Sr2TaInO6
Band gap: 3.84 eV

Sr2F2Bi0.667S2
Band gap: 1.85 eV

strontium sulphide (SrS)
Band gap: 4.1 eV

SrSnP
Band gap: 0 eV

SrHgGeSe4
Band gap: 2.42 eV

Sr3SbN
Band gap: 1.15 eV

SrSn(PO4)2
Band gap: 3.76 eV

KSr4B3O9
Band gap: 3.91 eV

SrGe2O3S2
Band gap: 3.73 eV

Sr3Ti2O5F4
Band gap: 3.51 eV